UPt2
Band gap: 0 eV

URuSn
Band gap: 0 eV

UN
Band gap: 0 eV

UPdIn
Band gap: 0 eV